IrOs3 has a gap of 0 eV. It is a metal. Iridium has a gap of 0 eV. It is a metal. What is the gap of MoIr? It has none, as it is a metal. IrSi3As3 is a semiconductor. Its gap is 1.2 eV.